Values from experiment

C42H44N4S2 (P-1) | measured | unit cell a = 7.183 Å, b = 7.736 Å, c = 17.946 Å
YbPS4 (I41/acd, 298 K) | measured | unit cell a = 10.577 Å, c = 18.827 Å
Co2MnAl (Fm-3m) | measured | unit cell a = 5.755 Å
Tb2Ti2O7 (Fd-3m, cubic pyrochlore, 142 K) | measured | unit cell a = 10.138 Å
Ce2VFeO6 (Pnma) | measured | unit cell a = 5.567 Å, b = 7.815 Å, c = 5.52 Å
HfN (Fm-3m) | measured | unit cell a = 4.518 Å, 11.53 Å³ per atom
KMnF3 (Pnma, powder, 10 K) | measured | unit cell b = 8.348 Å
TiO (Fm-3m) | measured | unit cell a = 4.177 Å, 9.11 Å³ per atom
TbVO4 (I41/amd, powder, zircon) | measured | unit cell a = 7.166 Å, c = 6.317 Å
Gd2GeI2 (R-3m, 3-layer polytype, powder) | measured | unit cell a = 4.253 Å, c = 31.657 Å
Cu0.991Ga1.010Fe0.001Te1.998 (I-42d, 98.3% dense) | measured | unit cell a = 6.02 Å, c = 11.934 Å
Rb3Mn2Cl7 (I4/mmm) | measured | unit cell a = 5.05 Å, c = 26.14 Å
TlNbF6 (R-3, powder) | measured | unit cell a = 7.662 Å
CaFeF5 (P21/c) | measured | unit cell a = 5.492 Å, b = 10.076 Å, c = 7.599 Å
NbSe1.8S0.2 (P63/mmc) | measured | unit cell a = 3.432 Å, c = 12.513 Å
Ba3Ge4 (Cmmm) | measured | unit cell a = 11.799 Å, b = 12.21 Å, c = 12.097 Å, 31.12 Å³ per atom